| composition | value [A], experimental |
|---|---|
| UAsS (P4/nmm, (001) face, 4.2 K): In-plane period (±0.05 Å) of the square atomic lattice on the As-terminated cleaved (001) surface of UAsS. It is the period itself, not a change, and matches the As-As spacing of the bulk's square As net | 2.74 |
| AlPd (Pm-3m, polycrystal, 30 K): Mn-Pd second-neighbour distance at 30 K (±0.019 Å) around Mn on the Pd site of B2 AlPd, with nominally half of the Pd replaced by Mn (Al2MnPd) | 3.022 |
| GaAs (F-43m, film): Ga-Sb nearest-neighbour bond length in GaAs with half of the As replaced by Sb (single-phase GaAs0.5Sb0.5), contracted from 2.640 A in pure GaSb | 2.619 |
| BaTiO3 (Pm-3m, 300 K): Zr-Ba neighbour distance (±0.006 Å) in cubic BaTi1-xZrxO3 with 30% of the Ti replaced by Zr; it grows with Zr content | 3.553 |
| NbBO4 (I41/amd): Length of the four shorter metal-oxygen bonds of the (Nb,Ta)O8 dodecahedron, averaged over Nb and Ta, in zircon-type NbBO4 with about 48% of the Nb replaced by Ta (earlier work quoted for comparison: 2.037 A in NbBO4, 2.034 A in TaBO4) | 2.036 |
| ZnGeN2 (Pna21, powder): Short in-plane lattice constant (a in standard Pna21) of ZnGeN2 with Zn and Ge fully ordered in the Pna21 pattern, grown at 914 C; ordering shortens it from 5.523 A in disordered material grown at 758 C | 5.462 |
| Fe (Fm-3m, film, (110) face): Outermost (110) interlayer spacing of an fcc Fe film held in slight biaxial tension in the (110) plane by pseudomorphic growth on Cu(110) (misfit under about +1%), contracted from 1.27 A inside the film; approximate, because the film is faceted | 1.17 |
| LiGaSe2 (I-42d, 296 K): Bond length from the shared Li/Ag site to Se (average over Li and Ag) in chalcopyrite LiGaSe2 with 47.5% of the Li replaced by Ag; longer than the 2.5354 A of the Ag-free crystal | 2.5847 |
| GeO2 (P3121): Mean tetrahedral (Ge,Si)-O bond length in quartz-type Ge1-xSixO2 with 17.4% of the Ge replaced by Si, averaged over the mixed site; it is shorter than the 1.7394 A of pure GeO2 measured in the same study | 1.7106 |
| GaAs (F-43m): Ga-Sb nearest-neighbour bond length (+/- 0.01 A) in GaAs1-xSbx, one value reported for compositions on both sides of the miscibility gap (Sb fraction x up to 0.10 and from 0.89 up); it stays distinct from the shorter Ga-As bond | 2.63 |
| B (R-3m, 293 K): Hexagonal lattice constant a of alpha-boron under a hydrostatic pressure of 10.8 GPa at 293 K, down from 4.9065 A at ambient pressure | 4.8305 |
| ScN (Fm-3m): Cubic lattice constant a of rock-salt ScN compressed at a pressure of 50(1) GPa (cell volume 76.72 A^3; the value under pressure, not the change) | 4.2492 |